Cu2EuGeSe4
Gap: 1.74 eV

LiEuAsS3
Gap: 2.0 eV

CsEuBr3
Gap: 2.9 eV

EuGePt
Gap: 0 eV